The forbidden gap in SmInO₃ amounts to 4.12 eV.

How wide is the forbidden gap in SmTaO₄? It's approximately 3.68 eV.

SmNbO₄ possesses a forbidden gap of approximately 4.95 eV.

For SmMo₆Se₈, the forbidden gap is zero.